Ga1.2In0.8O3's forbidden gap is 3.82 eV.

The forbidden gap of InSbMoO6 is 2.9 eV.